LiNb0.3Ta0.7O3
Band-gap energy: 4.09 eV

lithium bromide (LiBr)
Band-gap energy: 7.6 eV

lithium iodate
Band-gap energy: 4.37 eV

Li₄WO₅
Band-gap energy: 4.0 eV